The gap is 4.4 eV in SrTa2O6 (orthorhombic), against 0.87 eV in Ca3SiO. Sr2FeGe2S6O exhibits a gap of 2.24 eV. What is the gap of CsNdNb2O7? It is 3.64 eV.